SrGe2O3S2
Bandgap: 3.73 eV

GeFe2O4
Bandgap: 2.3 eV

ZnGeGaN3
Bandgap: 3.03 eV

Cd4GeSe6
Bandgap: 1.77 eV

SrIr4In2Ge4
Bandgap: 0.25 eV

Cs2CdGe3S8
Bandgap: 3.38 eV

LuGe2
Bandgap: 0 eV

CsSn0.66Ge0.34Br3
Bandgap: 1.9 eV

K4GeSe4
Bandgap: 2.46 eV

GeP
Bandgap: 0.9 eV